- GeS0.82Se0.18 (Pnma, diffuse reflectance): band gap (lab-measured) 1.52 eV
- TiSe2 (P-3m1, 1T, normal state (1x1x1), ARPES, 300 K): band gap (lab-measured) 0.08 eV
- AgInSe2 (I-42d, optical absorption edge, 295 K): band gap (lab-measured) 1.22 eV
- In2FeS4 (Fd-3m, optical transmission, 20 K): band gap (lab-measured) 1.46 eV
- Cu3SbSe3 (Pnma, powder, optical absorption edge, 295 K): band gap (lab-measured) 0.95 eV
- La2O3 (P-3m1, film, hexagonal, XPS O 1s energy loss): band gap (lab-measured) 5.2 eV
- MgO (Fm-3m, film, 0.42 nm, (100) face, scanning tunnelling spectroscopy, 300 K): band gap (lab-measured) 5.0 eV
- BaAg2GeS4 (I-42m, powder, UV-Vis-NIR diffuse reflectance): band gap (lab-measured) 2.02 eV
- TlSbP2Se6 (P21, powder, diffuse reflectance): band gap (lab-measured) 1.68 eV
- InAs (P63mc, nanostructure, wurtzite, polarized photocurrent spectroscopy, 10 K): band gap (lab-measured) 0.48 eV
- Bi2O3 (P21/c, powder, monoclinic alpha, UV-vis diffuse reflectance): band gap (lab-measured) 2.85 eV
- BN (F-43m, zinc blende, luminescence excitation spectroscopy, 8 K): band gap (lab-measured) 6.36 eV
- BaZrS3 (Pnma, powder): band gap (lab-measured) 1.94 eV
- SmSF (P4/nmm, optical absorption edge): band gap (lab-measured) 2.53 eV
- ZnO (P63mc, film, UV-vis absorption): band gap (lab-measured) 3.2 eV
- Al0.396Ga0.604As (F-43m, photoluminescence, 300 K): band gap (lab-measured) 2.0 eV
- TiO2 (I41/amd, film, anatase, UV-visible transmittance): band gap (lab-measured) 3.18 eV
- BiClO (P4/nmm, nanostructure, 8.5 nm, UV-vis diffuse reflectance): band gap (lab-measured) 3.34 eV
- Pb9Sb22S42 (P63, powder, diffuse reflectance absorption edge): band gap (lab-measured) 1.48 eV
- K2ZnTe2 (Ibam, powder, optical): band gap (lab-measured) 3.0 eV
- Nb3Se12I (P4/mnc, activated resistivity above the 274 K transition): band gap (lab-measured) 0.21 eV
- LiNb0.30Ta0.70O3 (R3c, UV absorption edge): band gap (lab-measured) 4.01 eV
- Te (P3221): band gap (lab-measured) 0.32 eV
- PrZnAsO (P4/nmm, optical): band gap (lab-measured) 1.9 eV